Reported measurements

Hg0.88Fe0.12Se (F-43m) was studied experimentally, and its unit cell equals a = 6.038 Å.